## BeO (P63mc): Enthalpy of the transition from wurtzite (alpha) BeO to tetragonal P42/mnm (beta) BeO at about 2107 degC, H(beta) minus H(alpha); positive means heat is absorbed on forming beta; uncertainty 10 cal/g
Lab-measured results
value: 56 cal/g